Table 1. Forbidden gap of some solids
Material	Eg (eV)
ThGa4Co	0
AlTh2	0